The band gap of ZnBi₂O₆ is 1.8 eV. Bi₃Fe is a metallic conductor, and has no band gap. Consider Bi(BO₂)₃, which has a band gap of 4.55 eV. BiPO₄ (P21/c) has a wider band gap (3.85 eV) than CeV₂BiO₈ (1.69 eV). It takes around 3.28 eV to lift an electron across the band gap of Cs₃Bi₂Cl₉.